| Material | Energy gap (eV) |
|---|---|
| Y | 0 |
| Y2Ta2O5N2 | 2.2 |
| YRuO3 | 0.07 |
| Y0.667Cu3Ti4O12 | 1.8 |
| Y6Ge2.5S14 | 1.71 |
| CoGeY | 0 |
| Y5Si3 | 0 |
| YSi | 0 |
| CuY | 0 |
| Y4AlSiNO8 | 4.56 |